Band gap
- BaFe4Sb12: 0 eV
- CeAgSb2: 0 eV